Values from experiment

CuGeO3 (Pmma): Critical fraction x of Cu replaced by Mg in Cu1-xMgxGeO3 above which the spin-Peierls lattice dimerization vanishes in the low-temperature limit, leaving an antiferromagnet on the undimerized lattice by measurement -> value 0.027 Mg atoms per Cu site